Calcium iodide is an insulator whose band gap is around 6.0 eV.

CaAu5 is a metal (E_g = 0 eV).

CaGe3 has a band gap of 0 eV. It is a metal.

The band gap in La2CaB10O19 amounts to about 8.3 eV.